The conduction band of Zn₂PN₃ lies about 3.7 eV above its valence band. E_g(Ga0.51In0.49P) = 1.9 eV. CaCd₂P₂ (E_g = 1.58 eV) is a semiconductor. PdPS possesses a band gap of 1.4 eV.